compound & method & value [Co fraction x in Y(Fe1-xCox)3] \\
\hline
YFe3 (R-3m): Co fraction x on the Fe sites of Y(Fe1-xCox)3 at which the 57Fe magnetic hyperfine field (an indirect gauge of the Fe moment, not the magnetisation) is greatest: it rises from YFe3 to this maximum in Slater-Pauling fashion and falls strongly towards high Co content (x from 0 to 0.99, measured at 77 K and 293 K) & experiment & 0.4 \\